For Tl2GeS3, E_g = 2.3 eV. For GeS0.15Se0.85, E_g = 1.21 eV. The valence and conduction bands of Ag0.5Ga0.5Ge0.5Se2 are separated by 1.86 eV. Another example is SrIr4In2Ge4, with a band gap of approximately 0.25 eV.